Table 3. Band gap of some solids
Material	Eg (eV)
DyV2BiO8	2.66
V2PbO6	2.6